Some typical values of the band-gap energy are 4.24 eV for ScV0.1P0.9O4, 1.18 eV for FeSi₄P₄, 1.99 eV for Li₃InP₂ and 0.08 eV for CeRu₄P₁₂.